Dysprosium sesquioxide is a wide-gap material. Its band gap is 5.0 eV. NaAl(MoO4)2 is a wide-gap material with a band gap of 4.5 eV. Co0.6Zn0.4Fe2O4 is characterized by a band gap of 1.32 eV. Hexavanadium tridecaoxide is known to have a band gap of 0.12 eV.